Laboratory data

formula & method & value [degrees] \\
\hline
C2H8N2 (P21/c, 293 K): Monoclinic angle beta of the pressure-frozen P21/c polymorph of 1,2-diaminoethane (later named phase III, distinct from the ambient-pressure form) under 0.3 GPa at 293 K & experiment & 110.6 \\